Values from experiment

Task: give the experimental result for Zr0.81Se2 (P-3m1).
Answer: unit cell a = 3.76 Å, c = 6.13 Å

Q: What unit cell has been measured for UMnO4 (Imma)?
A: a = 6.64 Å, b = 6.98 Å, c = 6.75 Å.